Another example is BaHf0.176Zr0.824S3, with a forbidden gap of approximately 1.88 eV.

LaOBiS2 has a 1.0 eV forbidden gap.

PdS exhibits a forbidden gap of 1.6 eV.

Ag5P(S2Cl)2 is a semiconductor whose forbidden gap is about 2.71 eV.

CeYbS3 and ZnBaOS have forbidden gaps of 1.3 and 3.9 eV, respectively.

CuInS1.2Se0.8 is a semiconductor whose forbidden gap is 1.16 eV.

For HfSiS, the forbidden gap is zero.

Eg(Ce6Si4S17) = 2.56 eV.

Ag2SrSiS4 is a semiconductor with a forbidden gap of 2.08 eV.